Laboratory data

Experiments find that Cr (Im-3m, polycrystal, 295 K) has a Poisson's ratio of 0.21.

Experiments find that GaSb (F-43m) has a Poisson's ratio of 0.248.

Experiment gives TiN0.93 (Fm-3m, 99.2% dense) a Poisson's ratio of 0.225.

Experiment gives LiCoO2 (R-3m) a Poisson's ratio of 0.24.

Experiments find that Cu2Ga0.07Ge0.93Se3 (Imm2, 295 K) has a Poisson's ratio of 0.24.

Experiment gives Ti5C2N3 (Fm-3m, 298 K) a Poisson's ratio of 0.212.

Experiment gives Ti6AlSiC4 (P63/mmc, 300 K) a Poisson's ratio of 0.176.

Experiment gives ZrC (Fm-3m) a Poisson's ratio of 0.2.

Experiments find that Ag (Fm-3m, polycrystal, 295 K) has a Poisson's ratio of 0.37.

Experiments find that Gd (P63/mmc, polycrystal, 295 K) has a Poisson's ratio of 0.259.

Experiments find that Ag (Fm-3m) has a Poisson's ratio of 0.369.

Experiment gives CoSb3 (Im-3) a Poisson's ratio of 0.22.

Experiments find that Si (Fd-3m) has a Poisson's ratio of 0.223.

Experiments find that Zr (P63/mmc, polycrystal, 295 K) has a Poisson's ratio of 0.34.

Experiment gives Pu (P21/m, polycrystal, 297.9 K) a Poisson's ratio of 0.1781.

Experiments find that NaI (Fm-3m) has a Poisson's ratio of 0.272.

Experiments find that CaSO4 (Cmcm, 295 K) has a Poisson's ratio of 0.273.

Experiment gives NaBr (Fm-3m, 300 K) a Poisson's ratio of 0.27.

Experiment gives Al (Fm-3m) a Poisson's ratio of 0.34.

Experiments find that Co (P63/mmc) has a Poisson's ratio of 0.32.

Experiment gives Y2O3 (Ia-3) a Poisson's ratio of 0.307.

Experiment gives ThO2 (Fm-3m, 298 K) a Poisson's ratio of 0.284.

Experiments find that Ti2V8C9N (Fm-3m) has a Poisson's ratio of 0.21.

Experiment gives Ti0.126Mo0.865C0.009 (Im-3m, 295 K) a Poisson's ratio of 0.304.